elemental magnesium
Gap: 0 eV

TlMg
Gap: 0 eV

caesium magnesium chloride (CsMgCl3)
Gap: 8.5 eV

Mg2Ge0.4Si0.6
Gap: 0.75 eV